SnTa₃ is metallic, so its bandgap is 0 eV.

Take the bandgap of TaS₃ to be around 0.14 eV.

Rb₃Ta₂AsS₁₁ is a semiconductor. Its bandgap is 2.21 eV.

TaO₂F has a bandgap of 4.1 eV.

LiNb0.75Ta0.25O3 exhibits a bandgap of 4.1 eV.

Ta₃Al is a metallic conductor, and has no bandgap.